| Compound | $E_g$ (eV) |
|---|---|
| CrB | 0 |
| Cr3B4 | 0 |
| PdCrO2 | 0 |
| PbCrO4 | 2.3 |
| CrO3 | 2.0 |
| Ag2CrO4 | 1.8 |
| CrPS4 (C2) | 2.0 |
| ZnCr2Se4 | 1.28 |
| CrSbS3 | 0.9 |
| GdCrO3 | 3.21 |